Values from experiment

[measured] ZrNbP (Pnma): unit cell = a = 6.89 Å, b = 3.57 Å, c = 8.34 Å, 17.1 Å³ per atom